The band gap in thallium lead iodide (TlPbI₃) amounts to 2.3 eV.

TlPb2Br0.5I4.5 is characterized by a band gap of about 2.39 eV.

PbTl₂ is a metal (Eg = 0 eV).

TlMo₆Se₈ is a metal (Eg = 0 eV).

What is the band gap of thallous bromide (TlBr)? It is about 2.68 eV.

Thallium indium diselenide (TlInSe₂) exhibits a band gap of 1.21 eV.

TlS₂ is a semiconductor with a band gap of approximately 1.4 eV.

With a band gap of around 0.88 eV, Tl₂InGaTe₄ is a semiconductor.

The valence and conduction bands of thallium sesquioxide (Tl₂O₃) are separated by 1.4 eV.

Dithallium tritelluride (Tl₂Te₃) has a 0.7 eV band gap.